Some typical values of the band gap are 1.04 eV for Cu2Ga4Te7, 2.96 eV for Zn3V2TeO10, 0 eV for Pd5Te, 0.3 eV for Bi2Te2Se, 0.2 eV for Bi2Te1.584S1.416, 0.75 eV for Se0.5Te0.5, 0 eV for UTeO, 1.0 eV for indium(III) telluride, 0.62 eV for Si2Sb2Te5 and 0 eV for Rh3Te4.